Li2CoSnS4
Energy gap: 2.42 eV

RbEr2AsS7
Energy gap: 2.42 eV

LaErS3
Energy gap: 1.6 eV

CdTm2S4
Energy gap: 2.4 eV